- CrO2 (P42/mnm, powder, 5 K): Field-induced magnetization per cation at 5 K in 50 kOe, not saturated, with V replacing 40% of the Cr (antiferromagnetic; undoped CrO2 saturates at 1.89 muB): value (experimental) 0.07 muB per cation